Measured properties

composition	unit cell (measured)
SiNi2 (Pnma, powder)	c = 7.066 Å
Ti0.9Re0.1Si2 (P6222)	a = 4.705 Å, c = 6.505 Å
KInSe2O6 (Pnma, 200 K)	a = 13.157 Å, b = 5.551 Å, c = 8.338 Å, 15.22 Å³ per atom
Sb2PbO6 (P-31m)	a = 5.301 Å, c = 5.379 Å, 14.54 Å³ per atom